UAgCu4 is metallic, so its bandgap is 0 eV.

The bandgap of AgPbBiTe3 (0.28 eV) is narrower than that of Ag1.5Cu1.5PS4 (2.37 eV).

AgBiSeO exhibits a bandgap of around 0.95 eV.

YbAgGe has no bandgap: it is a metal.

Ag3Sn has a bandgap of 0 eV. It is a metal.